Laboratory data

As measured, CeRuPO (P4/nmm, in the ferromagnetic state, extrapolated to 0 K, from the heat capacity, on a polycrystal) is found to have a Sommerfeld coefficient of 77 mJ/(mol K²). As measured, Ti2CuS4 (Fd-3m, below 10 K, by relaxation calorimetry, on a polycrystal) is found to have a Sommerfeld coefficient of 23.9 mJ/(mol K²). As measured, YC2 (I4/mmm, by heat capacity) is found to have a Sommerfeld coefficient of 2.79 mJ/(mol K²). As measured, LaAl3Au (I4mm, from the heat capacity, on a polycrystal) is found to have a Sommerfeld coefficient of 3.24 mJ/(mol K²). As measured, CeFeGe3 (I4mm) is found to have a Sommerfeld coefficient of 150 mJ/(mol K²). As measured, BaRu2As2 (I4/mmm, below 8 K, from the heat capacity, on a polycrystal) is found to have a Sommerfeld coefficient of 4.9 mJ/(mol K²). As measured, BaPd2As2 (I4/mmm, by heat capacity, on single crystals) is found to have a Sommerfeld coefficient of 6.1 mJ/(mol K²). Sn2Pd (I41/acd, at low temperatures, from the heat capacity, on a single crystal) was studied experimentally, and its Sommerfeld coefficient equals 5.14 mJ/(mol K²). As measured, AlPtU (P-62m, from the heat capacity, on a single crystal) is found to have a Sommerfeld coefficient of 69 mJ/(mol K²). As measured, BaCr2As2 (I4/mmm, at a low temperature, by relaxation calorimetry, on a single crystal) is found to have a Sommerfeld coefficient of 19.3 mJ/(mol K²). As measured, Ag (Fm-3m, below 3 K, from the heat capacity) is found to have a Sommerfeld coefficient of 0.64 mJ/(mol K²). Sn4As3 (R-3m, in a structure assigned to a non-centrosymmetric group, from 0.37 to 2 K, by heat capacity, on a single crystal) was studied experimentally, and its Sommerfeld coefficient equals 6.66 mJ/(mol K²). PrRh2Si2 (I4/mmm, roughly, in the antiferromagnetic state, by relaxation calorimetry, on a single crystal) was studied experimentally, and its Sommerfeld coefficient equals 18 mJ/(mol K²). As measured, FeS (P4/nmm, at a low temperature, from the heat capacity, on a single crystal) is found to have a Sommerfeld coefficient of 5.1 mJ/(mol K²). YbAlB4 (Pbam, roughly, at a low temperature, by heat capacity) was studied experimentally, and its Sommerfeld coefficient equals 130 mJ/(mol K²). As measured, Sc6NiTe2 (P-62m, from 1.9 to 3 K, from the heat capacity, on a polycrystal) is found to have a Sommerfeld coefficient of 60 mJ/(mol K²). LaIn4Au2 (Pnma, at a low temperature, from the heat capacity, on a single crystal) was studied experimentally, and its Sommerfeld coefficient equals 5 mJ/(mol K²). As measured, MnCuSb (F-43m, at low temperatures, from the heat capacity, on a single crystal) is found to have a Sommerfeld coefficient of 3 mJ/(mol K²). BaGe3 (I4/mmm, from the heat capacity, on a polycrystal) was studied experimentally, and its Sommerfeld coefficient equals 6.32 mJ/(mol K²). As measured, NiSe2 (Pa-3, give or take 1, by heat capacity) is found to have a Sommerfeld coefficient of 8.5 mJ/(mol K²). As measured, YB6 (Pm-3m, from 1.2 to 7.5 K, from the normal state's heat capacity, on a single crystal) is found to have a Sommerfeld coefficient of 4.06 mJ/(mol K²). NiTe2 (P-3m1, at low temperatures, from the heat capacity, on a single crystal) was studied experimentally, and its Sommerfeld coefficient equals 5.71 mJ/(mol K²). As measured, LaTe3 (Cmcm, give or take 0.1, with the Fermi surface partly gapped by charge-density waves, from 1.9 to 3.7 K, from the heat capacity, on a single crystal) is found to have a Sommerfeld coefficient of 1.1 mJ/(mol K²). As measured, LaAgSb2 (P4/nmm, within the charge-density-wave state, above 1 K, by relaxation calorimetry, on a single crystal) is found to have a Sommerfeld coefficient of 1.95 mJ/(mol K²).